| Crystal | $E_g$ (eV) |
|---|---|
| Cs2Ag2SnS4 | 2.72 |
| CeErS3 | 1.3 |
| ZnDy2S4 | 3.1 |
| bismuth disulfide (BiS2) | 1.1 |